Values from experiment

formula & method & unit cell \\
\hline
Yb8In3 (R-3c) & experiment & a = 9.54 Å, c = 54.27 Å, 32.4 Å³ per atom \\
SrSiNi2 (Pmmn) & experiment & a = 4.03 Å, b = 6.51 Å, c = 5.68 Å \\
LaPtSb (P63mc, film, 40 nm) & experiment & a = 4.56 Å, c = 8.29 Å \\
Sr2YIrO6 (P21/c, powder, monoclinic double perovskite, P21/n setting) & experiment & c = 8.18 Å \\
Sr2VO4 (I4/mmm, powder, 280 K) & experiment & a = 3.84 Å, c = 12.54 Å \\
DySF (P4/nmm) & experiment & a = 3.79 Å, c = 6.83 Å \\
NdGa1.05Si0.95 (I41/amd, 120 K) & experiment & c = 14.29 Å \\
YSnAu (P63mc) & experiment & a = 4.64 Å, c = 7.37 Å, 22.9 Å³ per atom \\